Measured properties

composition, source, band gap [eV]
"Pb2CrO5 (C2/m, film, spectral photoconductivity)", measured, 2.4
"WO3 (P21/c, powder, monoclinic, UV-vis diffuse reflectance)", measured, 2.61
"LiGaS2 (Pna21, orthorhombic Pna21, optical absorption)", measured, 4.15
"LaTiO3 (Pnma, optical conductivity, 300 K)", measured, 0.2
"GaSe (R3m, Photoluminescence)", measured, 2.1
"CsAuBr3 (I4/mmm, film, optical absorption)", measured, 1.4
"Ag2CdSiS4 (Pmn21, powder, diffuse reflectance)", measured, 2.56
"Cs2AgBi(IBr2)2 (Fm-3m, optical absorption)", measured, 2.2
"ZnOP0.04 (P63mc, nanostructure, UV-vis Tauc plot)", measured, 3.29
"NaGe3P3 (Pmc21, powder, diffuse reflectance)", measured, 2.06
"CdS (P63mc, film, hexagonal wurtzite, UV-visible absorption)", measured, 2.43
"NiO (R-3m, powder, O K-edge x-ray emission and absorption)", measured, 4.0
"SrNa2SiS4 (R3c, powder, diffuse reflectance, 295 K)", measured, 3.87
"Eu2O3 (Ia-3, powder, cubic, O K-edge XANES and K-alpha XES)", measured, 4.9
"BiNbO4 (Pnna, powder, diffuse reflectance)", measured, 3.08
"PbSbO2Br (I4/mmm, UV/Vis diffuse reflectance)", measured, 2.67
"PbI2 (P-3m1, film, optical absorption edge, 295 K)", measured, 2.43
"Sm2O3 (Ia-3, powder, cubic bixbyite, diffuse reflectance)", measured, 4.81
"CuCr0.97Mg0.03O2 (R-3m, film, 3R delafossite, optical transmittance and reflectance)", measured, 2.73
"Sr3Ir2O7 (Ccce, Ruddlesden-Popper n=2, reflectance and ellipsometry, 10 K)", measured, 0.1
"InAs0.37Sb0.63 (F-43m, zinc blende, magneto-infrared transmission with k.p fit, 5 K)", measured, 0.1
InSe (P63/mmc), measured, 1.28
BaSe (Fm-3m), measured, 3.58
"Zn2PN3 (Cmc21, powder, diffuse reflectance, 295 K)", measured, 3.8
CuAlSe2 (I-42d), measured, 2.65
"Cd0.95In0.05S (P63mc, film, UV-vis absorption, 300 K)", measured, 2.47
"SnSe2 (P-3m1, indirect absorption edge at 5-300 K, 0 K)", measured, 1.31
"TiO2 (P42/mnm, film, optical reflectivity edge)", measured, 3.2
"CeZn3P3 (P63/mmc, powder, hexagonal ScAl3C3-type, UV-Vis diffuse reflectance)", measured, 0.37
"BaIn2Se4 (Fddd, optical energy gap, 11 K)", measured, 2.62
"SnO2 (Pbcn, film, (100) face, optical transmittance)", measured, 3.79
"Cd0.925Zn0.075S (P63mc, optical absorption, 295 K)", measured, 2.43